Reported measurements

## BaNiO3 (P63/mmc, down to 1.8 K, by magnetisation measurements, on crystals annealed in oxygen)
Experimental results
magnetic order: none

## Nd (Fm-3m, by magnetic susceptibility, at low temperature)
Experimental results
magnetic order: ferromagnetic

## CuP2U (I4/mmm, by magnetic measurements, on a single crystal, at low temperature)
Experimental results
magnetic order: ferromagnetic

## Sr3Fe2O5Cl2 (I4/mmm, in a G-type pattern, down to 17 K, by neutron diffraction, on a powder)
Experimental results
magnetic order: antiferromagnetic

## SrMoO3 (Imma)
Experimental results
magnetic order: none

## EuCl2 (Pnma, at low temperature)
Experimental results
magnetic order: ferromagnetic

## NiPt (P4/mmm, at 1.5 and 4.2 K, by magnetisation in high fields)
Experimental results
magnetic order: none

## ErPd2Si2 (I4/mmm, tetragonal ThCr2Si2-type, 3 K)
Experimental results
magnetic order: antiferromagnetic

## NdB4 (P4/mbm, all-in-all-out in plane, with a spin-density wave out of plane, by neutron diffraction, on a single crystal, at low temperature)
Experimental results
magnetic order: antiferromagnetic

## AlPtYb (Pnma, with a modulated magnetic structure, at low temperature)
Experimental results
magnetic order: antiferromagnetic

## LaCrO3 (Pnma, powder, orthorhombic perovskite)
Experimental results
magnetic order: antiferromagnetic

## YMn6Sn6 (P6/mmm, hexagonal, kagome layers, 2 K)
Experimental results
magnetic order: antiferromagnetic

## Co2MnSi (Fm-3m, powder, L2_1 full Heusler, 298 K)
Experimental results
magnetic order: ferromagnetic